The band gap of NdNiO3 is around 0.2 eV. What is the band gap of HfNi2Sn? It has none, as it is a metal. Another example is HoNiSb, with a band gap of around 0.15 eV. BaNi2P2 is a metallic conductor, and has no band gap.